InRh₂U₂ is a metal ($E_g$ = 0 eV). UPdSb is metallic, so its band gap is 0 eV. The band gap of UAsTe is 0 eV, as it is metallic. UAl₃ has a band gap of 0 eV. It is a metal.